Bi₂S₃ (E_g = 1.3 eV) is a semiconductor. For BiTaO₄, E_g = 2.7 eV. Si₃(BiO₃)₄ is characterized by a band gap of around 4.35 eV. What is the band gap of Cd₂BiVO₆? It is 2.78 eV.